It takes approximately 0.25 eV to lift an electron across the band gap of ruthenium ditelluride (RuTe₂). Ag₃AuTe₂ has a 0.58 eV band gap.